Ag₂PbSiS₄ is a semiconductor. Its bandgap is 1.87 eV. Antimony sulfide (Sb₂S₃) has a 1.7 eV bandgap. Lutetium sulfide has a bandgap of 3.18 eV. The bandgap of cobalt disulfide is 0 eV, as it is metallic. Na₂SrSnS₄ exhibits a bandgap of approximately 3.12 eV. The bandgap in gallium(II) sulfide (GaS) amounts to 2.5 eV. The valence and conduction bands of BaFe₂S₃ are separated by 0.16 eV. With a bandgap of around 0.86 eV, SnS0.1Se0.9 is a semiconductor. The bandgap in Pb0.975Na0.025Se0.5S0.25Te0.25 amounts to approximately 0.28 eV. Silver sulfate is known to have a bandgap of 3.86 eV.